| Crystal | Forbidden gap (eV) |
|---|---|
| Ca₅Al₂Sb₆ | 0.5 |
| CaSnO₃ | 4.4 |
| CaS | 4.4 |
| Ca₃GeO | 0.8 |
| Ca₃N₂ | 1.55 |
| Ca₂GeGa₂S₆O | 3.15 |